| Material | Energy gap (eV) |
|---|---|
| rubidium lanthanum tantalate | 3.88 |
| LaN5Si3 | 4.5 |
| La5Ge3 | 0 |
| lanthanum phosphate (LaPO4) | 8.7 |
| LaFS0.81Se0.19 | 2.53 |
| BaLa2Ti3O10 | 3.33 |
| LaRhSi2 | 0 |
| lanthanum tetraboride (LaB4) | 0 |
| Na2La2Ti3O10 | 3.5 |
| LaCu5 | 0 |